CeMg3 is a metal (E_g = 0 eV). Going from MgTiO3 to MgAl2S4, the band gap rises from 3.7 eV to 4.14 eV. CeMg2Cu9 is metallic, so its band gap is 0 eV. Pb3MgNb2O9 has a 3.41 eV band gap. The valence and conduction bands of MgBr2 are separated by around 8.2 eV.